| Crystal | Eg (eV) |
|---|---|
| U₃Bi₄Ni₃ | 0.1 |
| CoBi₃ | 0 |